The band gap in Cs3Sb1.48Bi0.52Cl9 amounts to around 2.83 eV.

Cs2PtCl6 possesses a band gap of around 2.16 eV.

The band gap in CsTaWO6 amounts to around 3.5 eV.

The band gap is 3.91 eV in CsPb2Cl1.77Br3.23, against 1.04 eV in Cs2TiBr2I4.

$E_g$(Cs3Bi2Cl9) = 3.28 eV.

For CsH3(SeO3)2, the band gap is 4.77 eV.

The conduction band of Cs2NaInCl6 lies 4.9 eV above its valence band.

CsSc(SeO3)2 ($E_g$ = 5.2 eV) is an insulator.

Cs3Bi is a semiconductor. Its band gap is about 0.5 eV.